The band gap is 0.64 eV for SnSe0.7Te0.3, 0 eV for CuSeTe, 1.1 eV for EuGa₂Te₄ and 1.8 eV for YbTe.